How wide is the band gap in Dy3GaS6? It's 2.8 eV. GaPO4 ($E_g$ = 7.1 eV) is an insulator. GaSb is a semiconductor whose band gap is 0.7 eV. Ga2.25As0.75Se2.25 possesses a band gap of around 1.7 eV. With a band gap of 2.3 eV, Cu0.68Ga0.64Ge0.35S2 is a semiconductor. NiGa2S4 is a semiconductor whose band gap is about 1.5 eV. Li0.2Zn0.8Ge1.2Ga0.8N3 is a wide-gap material with a band gap of about 3.16 eV. YGa5Co has no band gap: it is a metal. Another example is CuAl0.5Ga0.5O2, with a band gap of 2.84 eV. Sm4GaSbS9 is a semiconductor with a band gap of about 2.23 eV.